Table 6. Bandgap of some solids
Material	Eg (eV)
Al0.25Ga0.25In0.5P	2.25
trizinc diphosphide (Zn₃P₂)	1.5
FePS	0.25
cobalt diphosphide (CoP₂)	0.34